MnTa3S6 is a metal, with no bandgap. Manganese aluminium boride (Mn2AlB2) is a metal ($E_g$ = 0 eV). Erbium manganite ($E_g$ = 1.6 eV) is a semiconductor. Manganese gallium selenide has a bandgap of around 2.5 eV. DyMn2O5 possesses a bandgap of 1.78 eV. What is the bandgap of manganese monoboride (MnB)? It has none, as it is a metal. It takes approximately 3.0 eV to lift an electron across the bandgap of manganese phosphorus trisulfide. Another example is Hg0.85Mn0.15Se, with a bandgap of 0.41 eV. MnCdTe2 and manganese orthotellurate (Mn3TeO6) have bandgaps of 2.1 and 2.6 eV, respectively.